SrCl2 ($E_g$ = 7.5 eV) is an insulator. Sr2ZnO2Cl2 ($E_g$ = 3.66 eV) is a wide-gap material. Cs3Bi2Br4.48Cl4.52 exhibits a band gap of approximately 2.78 eV. What is the band gap of CuAlCl4? It is 4.39 eV. For Cs2NaBiCl6, the band gap is about 3.42 eV. For Al2Ag2Bi2S3Cl8, $E_g$ = 2.2 eV.